The bandgap is 0 eV for PuRh3, 0 eV for CeRhGe3, 1.6 eV for LaRhO3, 0 eV for RhMo, 0 eV for UAlRh and 0 eV for RhV3.